Pb2Ti4O9F2 and BaTeH2(OF2)2 have gaps of 3.0 and 5.9 eV, respectively. The gap is 8.3 eV in BaBrF, against 4.3 eV in SbF3.